Table 2. Band gap of some solids
Material	$E_g$ (eV)
YOF	7.2
LiYF₄	10.3
YbFeO₃	2.1
GePdYb	0
YbAl₃	0
YbCdSn	0